| compound | mean speed of sound [km/s], measured |
|---|---|
| Pb0.9Sn0.1Se0.9Te0.1 (Fm-3m) | 1.969 |
| SiO2 (C2/c) | 5.042 |